| Material | E_g (eV) |
|---|---|
| holmium sesquioxide (Ho2O3) | 5.3 |
| Dy2Mo2O7 | 0.17 |